Li5GaSe4 possesses a band gap of around 3.2 eV. The valence and conduction bands of lithium fluoride (LiF) are separated by around 13.7 eV. NaLiZnS2 has a 3.41 eV band gap. Li2PdO3's band gap is approximately 2.29 eV.